Cu2GeS2.4Se0.6
Band gap: 1.57 eV

HgEuSnS₄
Band gap: 2.14 eV